PbTe0.45Se0.35S0.2
Energy gap: 0.34 eV

Pb₂V₂Se₂O₁₁
Energy gap: 2.39 eV